With a bandgap of around 1.3 eV, CeYbS3 is a semiconductor. Take the bandgap of Mn3As2H26S8N10 to be 2.46 eV.